The accepted value for the band gap of TiOF2 is 2.97 eV.

The conduction band of InF3 lies about 8.2 eV above its valence band.